Experimental results

- Si (Fd-3m, 295 K): Upper end of the band (115-130 W/(m K)) of room-temperature thermal conductivities of diamond-cubic Si compressed from above 1 GPa up to the transition near 11 GPa, with no discernible pressure dependence within the band (146 W/(m K) at 0 GPa with the largest laser spot; the scatter is comparable to the spot-size effect): value (experimental) 130 W/(m K)
- Te2Mo (P63/mmc, along a, 300 K): Total in-plane thermal conductivity along a at 300 K of bulk MoTe2 in the distorted-octahedral 1T' phase (monoclinic P21/m, not ideal 1T); lower than the 19 W/(m K) in-plane value of the trigonal-prismatic 2H phase in the same study (uncertainty about 15%): value (experimental) 6.8 W/(m K)
- C (Fd-3m): Thermal conductivity of carbon as graphite (P63/mmc) instead of diamond, within the layers (basal plane), at ambient pressure; the value itself, not a difference, against 2450 W/(m K) that the source quotes for diamond: value (experimental) 2130 W/(m K)